- Y3Ni (Pnma, ceramic, cementite Fe3C-type orthorhombic, calorimetric): Debye temperature (experimental) 219 K
- BaPtAs (P63/mmc, calorimetric): Debye temperature (experimental) 211 K
- KNaNb2O6 (Amm2, elastic): Debye temperature (experimental) 513 K
- Cu (Fm-3m): Debye temperature (experimental) 343 K
- YCoGa5 (P4/mmm, HoCoGa5-type tetragonal, calorimetric): Debye temperature (experimental) 407 K
- Nb2SnC (P63/mmc, calorimetric): Debye temperature (experimental) 324 K
- Sc (P63/mmc): Debye temperature (experimental) 346 K
- Ba0.85Ir4As12 (Im-3, ceramic, filled skutterudite, calorimetric): Debye temperature (experimental) 311 K
- CuGaSe2 (I-42d, calorimetric): Debye temperature (experimental) 262 K
- Sr2RuO4 (I4/mmm, elastic, 300 K): Debye temperature (experimental) 465 K
- YPd2Sn (Fm-3m, ceramic, cubic L21 Heusler, calorimetric): Debye temperature (experimental) 210 K
- CoCu2SnSSe3 (I-42m, 97% dense, elastic): Debye temperature (experimental) 233 K
- GaSb (F-43m, elastic): Debye temperature (experimental) 269 K
- ZnTe (F-43m, elastic): Debye temperature (experimental) 220 K
- KI (Fm-3m, elastic): Debye temperature (experimental) 129 K
- Bi2Te3 (R-3m, elastic): Debye temperature (experimental) 164 K